For Cr, the band gap is zero. CrSBr has a 1.5 eV band gap. SrCr2As2 is a metal (Eg = 0 eV). The band gap in CrSb2 amounts to 0.16 eV. What is the band gap of CeCrB4? It has none, as it is a metal. The valence and conduction bands of TbCrO3 are separated by around 3.27 eV.